Some typical values of the band gap are 2.32 eV for Ca2SnS4 and 0 eV for YbPd2Sn.